Measured properties

Q: What unit cell has been measured for BaFMgP (P4/nmm, powder, LaOAgS-type (1111) tetragonal, 293 K)?
A: a = 4.31 Å, c = 9.503 Å.